Another example is SrCaTa₂(NO₂)₂, with a band gap of about 2.35 eV.

The band gap in SrTi(PO₄)₂ amounts to around 3.6 eV.

SrCd₂P₂ is characterized by a band gap of about 1.29 eV.

For Sr₂GaNbO₆, E_g = 3.8 eV.

Sr1.3Pb0.7GeSe4 (E_g = 1.65 eV) is a semiconductor.

For SrCuSF, the band gap is about 3.1 eV.

The band gap in SrNb₂O₆ amounts to around 4.18 eV.

For Ba0.35Sr0.65Si2, E_g = 1.15 eV.

SrCrO₄ is a semiconductor with a band gap of about 2.44 eV.

Sr₂InO₃CuSe's band gap is 1.88 eV.